Band gap
- LaFS0.11Se0.89: 2.23 eV
- LaPd3: 0 eV